{"formula": "Fe2(SO4)3(H2O)9 (R-3, powder, trigonal paracoquimbite, hexagonal setting, 300 K)", "source": "measured", "unit cell": "a = 10.966 Å, c = 51.468 Å"}
{"formula": "BaYbFeCuO5 (P4mm, powder)", "source": "measured", "unit cell": "a = 3.855 Å, c = 7.636 Å"}
{"formula": "S (P21/c)", "source": "measured", "unit cell": "24.41 Å³ per atom"}
{"formula": "TaCo2 (Fd-3m)", "source": "measured", "unit cell": "a = 6.71 Å, 12.59 Å³ per atom"}
{"formula": "Ni3(PbSe)2 (R-3m)", "source": "measured", "unit cell": "a = 5.617 Å, c = 14.286 Å"}
{"formula": "Na2Ca3Al2F14 (I213)", "source": "measured", "unit cell": "a = 10.257 Å, 12.85 Å³ per atom"}
{"formula": "FeAl2O4 (Fd-3m, powder, cubic normal spinel, 300 K)", "source": "measured", "unit cell": "a = 8.158 Å"}
{"formula": "BaNbO2N (Pm-3m)", "source": "measured", "unit cell": "a = 4.128 Å"}
{"formula": "LiBH12N4 (Pca21, 298 K)", "source": "measured", "unit cell": "a = 12.019 Å, b = 6.496 Å, c = 7.665 Å, 8.31 Å³ per atom"}
{"formula": "K2Zn3P4H4O12 (P21/c)", "source": "measured", "unit cell": "14.46 Å³ per atom"}
{"formula": "NaVPO4F (Pna21, powder)", "source": "measured", "unit cell": "a = 12.755 Å, b = 6.272 Å, c = 10.64 Å"}
{"formula": "Au0.8Co0.2 (Fm-3m)", "source": "measured", "unit cell": "a = 4.01 Å"}
{"formula": "CsHgBr3 (P32, 296 K)", "source": "measured", "unit cell": "a = 8.048 Å, c = 9.904 Å, 37.04 Å³ per atom"}
{"formula": "GaCr (R-3m, powder)", "source": "measured", "unit cell": "a = 12.625 Å, c = 7.785 Å"}
{"formula": "K5NbC8N8 (I-4)", "source": "measured", "unit cell": "a = 9.22 Å, c = 9.144 Å, 17.67 Å³ per atom"}
{"formula": "CdFe2O4 (Fd-3m, powder)", "source": "measured", "unit cell": "a = 8.709 Å"}